Experimental results

compound	pressure derivative of the bulk modulus (experimental)
SmFeO3 (Pnma, by x-ray diffraction under pressure, on a powder)	4